E_g(KCeSiS4) = 2.68 eV. E_g(Li2PbSiS4) = 2.51 eV. Europium sulphide is a semiconductor. Its band gap is 1.65 eV. For OsSbS, the band gap is around 1.2 eV. C22H22N2O2S2 is a semiconductor whose band gap is approximately 2.73 eV. AsI3(S8)3's band gap is 2.31 eV.